Experimental results

formula, source, electronic permittivity
"Al2O3 (R-3c, corundum, in the basal plane)", experimental, 3
"Ba4Sm9.333Ti18O54 (Pnma, ceramic, orthorhombic tungsten-bronze, 300 K)", experimental, 4.69
"SnO2 (P42/mnm, along c)", experimental, 4.175
"TlBr (Pm-3m, 2 K)", experimental, 5.64
"Cd0.9Zn0.1O (Fm-3m, rock-salt)", experimental, 5.1
"LiGaO2 (Pna21, along a)", experimental, 2.99
Cu2ZnSnSe4 (I-4), experimental, 8.07
"HfS2 (P-3m1, in the basal plane)", experimental, 6.2
"NdGaO3 (Pnma, along c)", experimental, 4.26
GaP (F-43m), experimental, 8.9
CsCl (Pm-3m), experimental, 2.67
Ge2Sb2Te4Se (R-3m), experimental, 28.1